Bandgap
- Ga2Sn2S5: 2.14 eV
- GeS0.46Se0.54: 1.36 eV
- Ag2S (monoclinic): 1.0 eV
- BaHf0.45Zr0.55S3: 1.88 eV